GdSF is a semiconductor with a bandgap of about 2.53 eV.

It takes 2.28 eV to lift an electron across the bandgap of LaS0.254Se0.746F.

Another example is SnS0.83Se1.17, with a bandgap of about 1.53 eV.

Eg(La₃Ge₂S₈I) = 3.1 eV.

With a bandgap of about 0.1 eV, FeS is a narrow-gap material.

The valence and conduction bands of ThSO are separated by about 2.22 eV.